Band gap
- CeRu2Si2: 0 eV
- RuS1.92: 1.29 eV
- URu2Si2: 0 eV
- SrRu4Sb12: 0 eV
- RuBe2: 0 eV
- LaORuP: 0 eV